How wide is the band gap in Sr(RuO3)2? It's about 0.4 eV. RuS1.95 possesses a band gap of approximately 1.36 eV. The band gap of Sn7Ru3 is 0 eV, as it is metallic. Li2RuO3 has a band gap of around 0.11 eV. RuSe2 is characterized by a band gap of 0.9 eV. NbRu3 is metallic, so its band gap is 0 eV. The band gap in RuSi amounts to 0.26 eV. The band gap of La3Ru8B6 is 0 eV, as it is metallic. With a band gap of about 1.2 eV, RuAsS is a semiconductor. The band gap in RuS2 amounts to about 1.3 eV.